The energy gap in Hf2Se3S amounts to around 1.35 eV.

Cu2GeS0.6Se2.4 possesses an energy gap of about 1.07 eV.

The energy gap in KH3(SeO3)2 amounts to 4.88 eV.

CuGaS0.5Se1.5 ($E_g$ = 1.87 eV) is a semiconductor.

Cu3SbSe4 is a narrow-gap material whose energy gap is about 0.31 eV.

Zn0.9Mn0.1Ga2Se4 ($E_g$ = 2.34 eV) is a semiconductor.

Cu2I2Se6 is known to have an energy gap of 1.95 eV.

For HfS1.36Se0.64, the energy gap is about 1.66 eV.

Zn0.92Cd0.08Se possesses an energy gap of around 2.61 eV.

The conduction band of Li2BaSiSe4 lies 2.47 eV above its valence band.